Table 6. Bandgap of some solids
Material	$E_g$ (eV)
GeAs2	1.06
AgHgAsS3	1.9